Measured properties

La0.743Fe2.74Co1.26Sb12 (Im-3, 296 K) | measured | unit cell a = 9.1 Å
Sn (Fd-3m, diamond structure) | measured | unit cell a = 6.49 Å
NdMo16O44 (R-3, 293 K) | measured | unit cell a = 10.77 Å, c = 27.52 Å, 15.1 Å³ per atom
KYbSiS4 (P21, 298 K) | measured | unit cell a = 6.32 Å, b = 6.56 Å, c = 8.57 Å
Nb2Ge0.8As0.2C (P63/mmc, 293 K) | measured | unit cell a = 3.26 Å, c = 12.31 Å
LiO (P63/mmc) | measured | unit cell a = 3.16 Å, c = 7.72 Å, 8.4 Å³ per atom
SrSn2As2 (R3m) | measured | unit cell a = 4.2 Å, c = 26.73 Å, 27.3 Å³ per atom
TaO (Fm-3m) | measured | unit cell a = 4.42 Å, 10.8 Å³ per atom
Sr2Si (Pnma) | measured | unit cell a = 8.13 Å, b = 5.16 Å, c = 9.54 Å, 33.4 Å³ per atom
Y(IO3)3 (P21/c) | measured | unit cell a = 8.69 Å, b = 5.96 Å
CuH8C6N4Cl2 (P-1, 100 K) | measured | unit cell 10.6 Å³ per atom
C16H22Cl6F2N2Sn (P-1, 293 K) | measured | unit cell 11.9 Å³ per atom
Al0.452Ga0.548As (F-43m, 293 K) | measured | unit cell a = 5.66 Å
P3Pd7 (R3) | measured | unit cell a = 11.98 Å, c = 7.05 Å, 14.6 Å³ per atom
La1.9Ba0.1CuO4 (Cmce, 91 K) | measured | unit cell a = 5.34 Å
GdB2Rh3 (P6/mmm, polycrystal) | measured | unit cell a = 5.41 Å, c = 3.12 Å
Sc0.82Nb0.18Fe2 (P63/mmc, 300 K) | measured | unit cell a = 4.95 Å, c = 8.09 Å
Ag6Mo10O33 (P-1) | measured | unit cell 13.7 Å³ per atom
NaGdS2 (R-3m) | measured | unit cell a = 4.01 Å
GeBi2Te4 (R-3m, powder) | measured | unit cell c = 41.26 Å
BaGa4Se7 (Pc, 93 K) | measured | unit cell 26.0 Å³ per atom
ZnSb2Cl2O3 (Pnma, 298 K) | measured | unit cell a = 17.12 Å, b = 5.56 Å, c = 6.48 Å, 19.3 Å³ per atom
C5H7O3N3 (P21/c, 120 K) | measured | unit cell 9.5 Å³ per atom
Bi2P4O13 (C2/c) | measured | unit cell 13.8 Å³ per atom